Table 3. Forbidden gap of some solids
Material	Eg (eV)
YCr6Ge6	0
Y5Ge3	0
Pt2Y3	0
CuY3GeS7	2.12
YbC6	0
YbCuAl	0
ytterbium vanadate	3.79
ytterbium hexaboride	0.3
ytterbium dialuminide (YbAl2)	0
Yb2Ni12As7	0